UIrGa is a metallic conductor, and has no band gap. Pr3IrO7 is a semiconductor. Its band gap is around 0.5 eV. What is the band gap of IrGe? It has none, as it is a metal. The accepted value for the band gap of Na2IrO3 is 0.42 eV.